Table 5. Forbidden gap of some solids
Material	$E_g$ (eV)
Ti3Al	0
ThAl3	0
Ca5Al2Sb6	0.5
GdAl3(BO3)4	7.08